{"formula": "NiC6ON2H4Cl2 (P2/c, 293 K)", "source": "lab-measured", "unit cell": "12.0 Å³ per atom"}
{"formula": "C6H5O2N2I (P-1, 150 K)", "source": "lab-measured", "unit cell": "12.0 Å³ per atom"}
{"formula": "CoH8C4O7 (P-1, 167 K)", "source": "lab-measured", "unit cell": "9.5 Å³ per atom"}
{"formula": "La21Mn8Sn7C12 (Fm-3m, 295 K)", "source": "lab-measured", "unit cell": "a = 16.74 Å, 24.4 Å³ per atom"}